The energy gap is 0 eV for Ta2N, 1.92 eV for RbTaGeS5, 2.6 eV for Tl3TaS4, 0.78 eV for TlTaS3, 3.22 eV for CoTa2O6, 2.35 eV for Cu3TaSe4, 4.75 eV for Sr5Ta4O15, 4.5 eV for Zn3Ta2O8, 2.5 eV for KTaN2 and 0 eV for Ta3Pd3Te14.